What is the band gap of Pd2SnU2? It has none, as it is a metal. BaSn5 is metallic, so its band gap is 0 eV. The band gap in Ag2HgSnS4 amounts to around 1.38 eV. Ag2BaSnS4 is a semiconductor whose band gap is around 1.88 eV. BaZr0.8Sn0.2O3 has a band gap of approximately 4.5 eV. The band gap of CeIrSn is 0 eV, as it is metallic. The valence and conduction bands of Na8Sn2(Ge2S6)2 are separated by about 2.06 eV. Tl2SnHgSe4 and Sr2SnS5 have band gaps of 1.26 and 2.38 eV, respectively. Take the band gap of dicalcium stannide to be 0.9 eV.